The forbidden gap is 2.36 eV for Cu0.65Ga0.615Ge0.375S2, 1.7 eV for Cu2ZnSn0.5Si0.5S4, 2.16 eV for K₂Sn₂S₈, 2.38 eV for Sr₂SnS₅, 2.4 eV for BaSnS₂, 1.38 eV for Ag₂HgSnS₄, 2.44 eV for Cs₂SnS₁₄, 1.5 eV for CuSbS₂, 2.12 eV for CsZnAgS₂ and 2.0 eV for Ag₃AsS₃.